Experimental results

composition	standard entropy (lab-measured) [J/(mol K)]
Sb2S3 (Pnma, 298.15 K)	182
LiF (Fm-3m, 298.15 K)	35.7
FeWO4 (P2/c, 298.15 K)	131.8
Bi8Te9 (R-3m, powder, 298 K)	896.9
Li7Sn2 (Cmmm, 298 K)	242.4
CaMoO4 (I41/a, 298.15 K)	122.2
LiBO2 (P21/c, 298.15 K)	51.52
InAs (F-43m, 298.15 K)	75.7
Li2CO3 (C2/c, 298 K)	90.18
Ag8SiTe6 (F-43m, 298 K)	676
ZrC (Fm-3m, 298 K)	33.3
HgS (P3121, 298.15 K)	82.4
BiS0.4Se0.6I (Pnma, 298 K)	158.9
N2O5 (P63/mmc, 298 K)	178.2
I2 (Cmce, 298.15 K)	116.1
HgCl2 (Pnma, 298 K)	140
CsI3 (Pnma, 298.15 K)	235.2
Mg(OH)2 (P-3m1, 298.15 K)	63.2
H3BO3 (P-1, 298.15 K)	90.02
Cu2S (P21/c, powder, 298 K)	116.2
MnAl2O4 (Fd-3m, 298.15 K)	118.7
C6Cl6 (P21/c, 298 K)	260.2
Na2SO4 (Fddd, 298.15 K)	149.6
UO3 (Fddd, 298.15 K)	96.12